The band gap is 0.19 eV for Tl4PbTe3, 1.9 eV for PbO (tetragonal), 0.4 eV for Pb0.6Ge0.4Se, 2.65 eV for CsPbBr1.2Cl1.8, 1.7 eV for PbO2, 0 eV for LuPd3, 1.6 eV for Cs2PdBr6, 2.15 eV for BaPd(SeO3)2, 0 eV for Y3Pd and 0 eV for Pd.